Zn3P2
Band gap: 1.5 eV

Zn(OH)F
Band gap: 3.6 eV

Ag2ZnSiS4
Band gap: 3.28 eV

BaZr0.5Sn0.5O3
Band gap: 4.2 eV

Zr2Si
Band gap: 0 eV

Li2ZrTeO6
Band gap: 4.06 eV